CeTi₂O₆ has a bandgap of about 2.7 eV. What is the bandgap of LaMnO₃? It is 1.1 eV. The bandgap is 3.8 eV in Tb₂O₃, against 0.32 eV in Y₄Ti(SeO)₄. LaSO has a bandgap of 2.56 eV. For Co(IO₃)₂, Eg = 3.7 eV.